Table 5. Band gap of some solids
Material	$E_g$ (eV)
SnS0.1Se0.9	0.86
DyMo6Se8	0
Ge(SeO3)2	5.27
PbMo6Se8	0
BaFe2Se3	0.25
Sr2ScO3CuSe	2.95
RhSeCl	1.4
Cu6GeWSe8	1.59
Cs2Mo12Se14	0
Cs2SnP2Se6	2.06